| Material | Bandgap (eV) |
|---|---|
| Tl₅Te₃ | 0 |
| NaTePO₅ | 3.83 |
| B₄Rh₄Th | 0 |
| Ni₃Th₇ | 0 |
| Th₃N₄ | 1.7 |
| Ir₃Th | 0 |